The forbidden gap of CeV₂BiO₈ is about 1.69 eV.

Another example is CeSF, with a forbidden gap of approximately 2.08 eV.

CeNi₉Si₄ is a metallic conductor, and has no forbidden gap.

The forbidden gap in Ce₂O₃ amounts to around 2.4 eV.

CeIrSn is a metal, with no forbidden gap.

E_g(CdCl₂) = 6.4 eV.

It takes about 3.59 eV to lift an electron across the forbidden gap of CdMoTeO₆.

Li₂CdSiS₄ has a wider forbidden gap (3.76 eV) than CdSb (0.45 eV).

Cd0.95Mn0.05Te is known to have a forbidden gap of around 1.66 eV.